Experimental results

By experiment, one obtains for C14H14F2N2NiO10S2 (P-1, 150 K) a unit cell of 10.09 Å³ per atom. Measurements on GaH4C4N2Cl3 (C2/c, 123 K) yield a unit cell of 14.27 Å³ per atom. By experiment, one obtains for ZrN (Fm-3m, rocksalt) a unit cell of a = 4.585 Å. Measurements on Mn0.97Fe0.03CoGe (P63/mmc, 295 K) yield a unit cell of a = 4.081 Å, c = 5.289 Å. By experiment, one obtains for NaZr2As3O12 (R-3c) a unit cell of a = 9.152 Å, c = 23.11 Å, 15.52 Å³ per atom. By experiment, one obtains for Co2TeO3Br2 (Pccn) a unit cell of a = 10.518 Å, b = 15.863 Å, c = 7.773 Å. By experiment, one obtains for Ca2AlPbF9 (P-1) a unit cell of 13.36 Å³ per atom. By experiment, one obtains for CrBiO3 (C2/c, 7 K) a unit cell of 11.78 Å³ per atom. Measurements on NdFe4P12 (Im-3) yield a unit cell of a = 7.808 Å. Measurements on H7C4NO (P21/c, 294 K) yield a unit cell of 9.66 Å³ per atom. Measurements on Al2Pt (Fm-3m, polycrystal) yield a unit cell of a = 5.927 Å. Measurements on LiMn2O4 (Fd-3m, polycrystal, 298 K) yield a unit cell of a = 8.251 Å. Measurements on La7Ir3 (P63mc, hexagonal Th7Fe3 type) yield a unit cell of a = 10.238 Å, c = 6.469 Å. Measurements on Sn2SeS3 (P-3m1) yield a unit cell of c = 5.94 Å. Measurements on NiAsSe (P213) yield a unit cell of a = 5.847 Å, 16.66 Å³ per atom. By experiment, one obtains for TbCuW2O8 (P-1) a unit cell of 12.53 Å³ per atom.